The band gap in Cu2Ga4Te7 amounts to about 1.04 eV.

The band gap is 6.6 eV in yttrium gallium garnet, against 2.84 eV in gallium sesquisulfide.

Zinc selenogallate (ZnGa2Se4) has a band gap of about 2.2 eV.

In0.82Ga0.18As exhibits a band gap of about 0.54 eV.

LiBa2GaS4 has a 3.54 eV band gap.

LiGa2Rh is a metal ($E_g$ = 0 eV).

Ga0.2In0.8P is a semiconductor with a band gap of about 1.54 eV.

Copper gallium telluride (CuGaTe2) is known to have a band gap of around 1.23 eV.

PdGa5 is a metal ($E_g$ = 0 eV).